Bandgap
- Cu3YSe3: 0.88 eV
- CuGa0.95In0.05Se2: 1.65 eV
- Cu2CdSnSe4: 0.94 eV
- ZrSSe: 1.46 eV